EuCdGeS4 has a gap of approximately 2.5 eV.

For CdP4, the gap is 1.0 eV.

For Cd0.97Be0.03Te, the gap is 1.61 eV.

CdTm2S4 is characterized by a gap of 2.4 eV.

LaCd3P3's gap is about 0.73 eV.

SrCdSnSe4 is known to have a gap of about 1.54 eV.

With a gap of 1.05 eV, CuCd2InSe4 is a semiconductor.

Another example is Ba2Cd(BO2)6, with a gap of 4.59 eV.

ZnCd4Te5 is known to have a gap of approximately 1.64 eV.

CdF2 possesses a gap of around 8.0 eV.